What is the gap of BeGeN2? It is about 4.9 eV. Cd0.99Be0.01Te is a semiconductor whose gap is 1.53 eV. Beryllium aluminate (BeAl2O4)'s gap is approximately 9.0 eV. For TaBe12, the gap is zero. What is the gap of Be22W? It has none, as it is a metal. Nb3Be is a metal, with no gap.